Table 4. Bandgap of some solids
Material	Eg (eV)
YbFe4P12	0
cuprous ferrite (CuFeO2)	1.5
iron hemiboride	0
FeCo	0
FeTi	0
Dy(FeGe)2	0
Ba3FeS4Cl	1.65
CuFe2Ge2	0
iron disilicide (FeSi2)	0.85
GaFeO3	2.7